formula	value (experimental) [kcal/mol]
CuI (P-3m1, 648 K): Enthalpy of transition from zinc-blende CuI to the hexagonal (P-3m1) beta phase at 648 K and ambient pressure, H(beta) minus H(zinc blende) per mole of CuI; positive means zinc blende is lower	0.61